| Crystal | Eg (eV) |
|---|---|
| LiNb0.55Ta0.45O3 | 3.97 |
| Li2CdGeS4 | 3.15 |
| Li0.5Ag0.5GaSe2 | 2.2 |
| lithium ditungstate (Li2W2O7) | 4.03 |
| LuMo6Se8 | 0 |
| lutetium monosilicide (LuSi) | 0 |
| CoLu3 | 0 |
| lutetium nitride | 1.6 |
| Os2Lu | 0 |
| LuRhO3 | 2.2 |